Consider Te2I, which has a gap of around 0.69 eV. What is the gap of Rb2TeBr6? It is around 2.19 eV. What is the gap of Cu2ZnSiTe4? It is approximately 1.47 eV. SnTe(PbSe)4 is a narrow-gap material. Its gap is approximately 0.14 eV. CrSiTe3 exhibits a gap of 0.4 eV. The gap in KAgTeS3 amounts to 2.4 eV. Pd3Te is a metal (Eg = 0 eV). The conduction band of Zn3Pb3TeV2O14 lies approximately 3.68 eV above its valence band. ZrGeTe is a metallic conductor, and has no gap. What is the gap of CsZnDyTe3? It is 2.12 eV.